SrPb3 is a metal (Eg = 0 eV).

What is the band gap of Mg3Pb3TeP2O14? It is around 4.96 eV.

For Zn3Pb3TeV2O14, Eg = 3.68 eV.

The band gap in Pb4SCl6 amounts to about 2.5 eV.

The band gap in PbBi2O6 amounts to 1.92 eV.

PbIn6Te10's band gap is 1.08 eV.